Reported measurements

AuSe (C2/m, powder, 298.15 K) | measured | formation enthalpy -8.4 kJ/mol
V4O7 (P-1, powder, 298.15 K) | measured | formation enthalpy -2690 kJ/mol
NaN3 (R-3m, at 298 K) | measured | formation enthalpy 21 kJ/mol
KTcO4 (I41/a) | measured | formation enthalpy -1020 kJ/mol